Experimental results

| compound | unit cell, experimental |
|---|---|
| AlFe2Ni (Fm-3m, powder, 295 K) | a = 5.741 Å |
| CaTeO3 (P-1, 250 K) | 16.44 Å³ per atom |
| V2Pb4Se6O21 (Fdd2, 296 K) | a = 12.215 Å, b = 25.029 Å, c = 13.015 Å, 15.07 Å³ per atom |
| Ca0.4Sr0.6TiGeO5 (P21/c, 298 K) | c = 7.193 Å |
| CaRh6As4 (P-6m2) | a = 7.201 Å, c = 3.755 Å |
| U2Ni21B6 (Fm-3m) | a = 10.647 Å, 10.40 Å³ per atom |
| C7H4N (P21/c, 150 K) | 9.84 Å³ per atom |
| SmMnB4 (Pbam) | a = 5.981 Å, b = 11.569 Å, c = 3.474 Å, 10.02 Å³ per atom |
| NaH4CSNO2 (C2/c) | 12.47 Å³ per atom |
| W0.98Zn0.02O3 (P21/c, nanostructure) | a = 7.29 Å, b = 7.47 Å |
| CsBe4Al4B12O28 (P-43m) | a = 7.319 Å, 8.00 Å³ per atom |
| SmMnAsO (P4/nmm) | a = 4.02 Å, c = 8.829 Å |